Table 3. Band gap of some solids
Material	Eg (eV)
zinc metal	0
CsGdZnS3	3.7